FeGa2.634Al0.366 and BaAl₂B₂O₇ have forbidden gaps of 0.4 and 6.19 eV, respectively. What is the forbidden gap of ytterbium dialuminide? It has none, as it is a metal. What is the forbidden gap of AgAlSnSe₄? It is 1.85 eV.